RbCdCO3F (P-6c2, powder, UV-vis diffuse reflectance, 295 K) was studied experimentally, and its band gap equals 5.05 eV.
WO3 (P21/c, nanostructure, UV-vis spectroscopy) was studied experimentally, and its band gap equals 2.72 eV.
As measured, Se0.7Te0.3 (P3121, UV-Vis absorption edge) is found to have a band gap of 1.25 eV.
As measured, Al0.234Ga0.766N (P63mc, wurtzite (hexagonal), spectroscopic transmittance/reflectance) is found to have a band gap of 3.82 eV.
Sn2Nb2O7 (Fd-3m, film, pyrochlore, UV-vis transmission and reflection, 300 K) was studied experimentally, and its band gap equals 2.6 eV.
Y1.5In0.5O3 (Ia-3, film, UV-vis transmission) was studied experimentally, and its band gap equals 4.7 eV.
LiGe2N3 (Cmc21) was studied experimentally, and its band gap equals 4.16 eV.
Ba2TeO (P4/nmm, optical absorption edge) was studied experimentally, and its band gap equals 2.93 eV.
As measured, CaPd3O4 (Pm-3n, ceramic, cubic NaPt3O4-type, transport measurements) is found to have a band gap of 0.25 eV.
As measured, Cu2ZnSn0.5Si0.5S4 (I-4, optical gap) is found to have a band gap of 1.7 eV.
Mg2Si (Fm-3m, film, Optical spectroscopy) was studied experimentally, and its band gap equals 0.75 eV.
AgGa0.5In0.5Te2 (I-42d, film, optical absorption edge, 295 K) was studied experimentally, and its band gap equals 1.12 eV.
As measured, ZnTe (F-43m, film, optical absorption edge) is found to have a band gap of 2.27 eV.
As measured, Ge0.36Sn0.64S (Pnma, nanostructure, diffuse reflectance) is found to have a band gap of 1.3 eV.
As measured, ZnSe0.91Te0.09 (F-43m, optical absorption edge, 295 K) is found to have a band gap of 2.42 eV.
As measured, Zn0.9Ge0.9Ga0.2N2 (Pna21) is found to have a band gap of 3.05 eV.
GaAs (F-43m, photoluminescence peak, 77 K) was studied experimentally, and its band gap equals 1.51 eV.
CdP4 (P21/c) was studied experimentally, and its band gap equals 0.91 eV.
As measured, RbHfCuS3 (Cmcm, powder, diffuse reflectance) is found to have a band gap of 1.7 eV.
As measured, Si (Cmcm, powder, optical absorption edge) is found to have a band gap of 1.29 eV.
As measured, Tl4PbI6 (Pbam, optical absorption edge, 295 K) is found to have a band gap of 2.35 eV.
As measured, U3O8 (Amm2, film, UV-vis spectroscopy) is found to have a band gap of 1.89 eV.
As measured, CaZnSO (P63mc, experimental value quoted from Sambrook et al. 2007) is found to have a band gap of 3.7 eV.
LaRhO3 (Pnma, film, optical gap) was studied experimentally, and its band gap equals 1.3 eV.